Measured properties

LiAlO2 (P41212, for a jump between adjacent lithium sites, at 1,475 K, by neutron diffraction, on a powder, for Li) | experimental | migration barrier 0.72 eV